| Material | Band-gap energy (eV) |
|---|---|
| Ba2Si5N8 | 4.43 |
| BaZrS3 | 1.81 |
| BaMo6Se8 | 0 |
| Ba3Zr2S7 | 1.28 |
| Ba1.8H2.6I | 3.1 |
| BaHf0.057Zr0.943S3 | 1.87 |